Reported measurements

composition	value (measured) [Co fraction x in Ti(Fe1-xCox)]
TiCo (Pm-3m): Critical Co fraction x in Ti(Fe1-xCox) on the Fe-rich side: long-range ferromagnetic order is lost again once Fe replaces more than about 75% of the Co in TiCo	0.25